The gap is 0.08 eV for GdPdBi, 1.88 eV for Tl3Bi3(PS4)4, 3.0 eV for LiBi4Nb3O14 and 1.4 eV for AgBi(PSe3)2.